Bandgap
- NaHfCuS3: 1.5 eV
- Hg2TeBr3: 2.03 eV
- YHg3: 0 eV
- AgHgPS4: 2.63 eV
- Rb2Hg3Sn2S8: 2.4 eV
- Hg4BiSe2Cl5: 2.53 eV